Au₂Bi
Bandgap: 0 eV

RbAu(IO₃)₄
Bandgap: 2.5 eV

Au₅Ba
Bandgap: 0 eV

UAu₂Al
Bandgap: 0 eV

Zr₃Au
Bandgap: 0 eV

La₃Sb₄Au₃
Bandgap: 0.15 eV